The energy gap in KAg2PS4 amounts to about 2.92 eV.

Consider Eu3InP3, which has an energy gap of 0.5 eV.

How wide is the energy gap in Ge30P16Te8? It's about 0.62 eV.

The accepted value for the energy gap of SrP2 is 1.3 eV.

LiFeP2O7 exhibits an energy gap of about 2.58 eV.

For PuP, the energy gap is zero.